Energy gap
- LaNi₂Ge₂: 0 eV
- Ga₄Pb₄GeS₁₂: 2.35 eV
- Ba₂Cr₄GeSe₁₀: 0.64 eV
- Sm(FeGe)₂: 0 eV